YCr6Ge6 is a metal, with no band gap. CrO3 has a 2.0 eV band gap.